Strontium gallate (SrGa2O4) has a 4.7 eV bandgap. What is the bandgap of SrSn4? It has none, as it is a metal. Sr3Ti2O7 is characterized by a bandgap of around 3.2 eV. For SrGeOSe2, E_g = 3.16 eV. The bandgap in Sr(SbO3)2 amounts to 5.0 eV. What is the bandgap of strontium boride (SrB6)? It is 1.0 eV. Ba0.35Sr0.65Si2 is a semiconductor with a bandgap of 1.15 eV. For Sr3Sc2Ag2Se2O5, E_g = 2.4 eV. The valence and conduction bands of Sr3GeOSe4 are separated by about 3.52 eV. The valence and conduction bands of SrNb2V2O11 are separated by approximately 2.01 eV.